Some typical values of the band gap are 4.5 eV for CsIO2F2 and 2.25 eV for NaCu2O2.